The energy gap is 0 eV for AuPb3, 1.05 eV for PbSnS3, 2.43 eV for Na8Pb2(Ge2S6)2, 2.95 eV for Pb3Nb4O13, 3.38 eV for Cs4PbI6, 2.29 eV for Pb2GeS4, 1.55 eV for Cu2PbGeS4, 2.14 eV for lead(II,IV) oxide, 2.47 eV for lead bismuth oxybromide (PbBiO2Br) and 2.22 eV for Rb4Pb(PSe4)2.